Experimental results

Fe3C (Pnma, polycrystal, 295 K) was studied experimentally, and its Young's modulus equals 191 GPa.
As measured, Ti0.54Ta0.22V0.24C (Fm-3m) is found to have a Young's modulus of 486 GPa.
As measured, Ti0.862Al0.102V0.036 (P63/mmc, hcp alpha-prime martensite) is found to have a Young's modulus of 114.5 GPa.
HfZrWC3 (Fm-3m) was studied experimentally, and its Young's modulus equals 443 GPa.